Table 6. Band gap of some solids
Material	Eg (eV)
Ba3In2O6	2.8
Zn2InGaO5	3.23
YInO3	3.8
CdIn2Se2S2	1.95
Ga0.90In0.10Se	1.92
In0.93Ga0.07As	0.48